The conduction band of TlInSe2 lies 1.21 eV above its valence band.

Ga0.51In0.49P possesses a bandgap of 1.9 eV.

The bandgap of Ga1.04In0.96P2 is around 1.9 eV.

It takes about 0.61 eV to lift an electron across the bandgap of InAs0.76P0.24.

The bandgap in Sr2InO3CuS amounts to about 2.29 eV.

Another example is InBO3, with a bandgap of about 5.3 eV.